Ag2SnSe3 is characterized by a band gap of approximately 0.81 eV. The conduction band of AgGaSiSe4 lies 2.63 eV above its valence band. For Ag2GeS3, the band gap is around 1.98 eV. The band gap in AgFeSe2 amounts to 0.23 eV. Take the band gap of AgInSnSe4 to be 0.94 eV. LaAgSb2 has no band gap: it is a metal. For AgBr0.75I0.25, $E_g$ = 2.45 eV. Going from Ba2MnO2Ag1.86Se2 to Cs2AgTlCl6, the band gap rises from 1.18 eV to 1.96 eV. Ag0.25Zn0.75 is a metallic conductor, and has no band gap.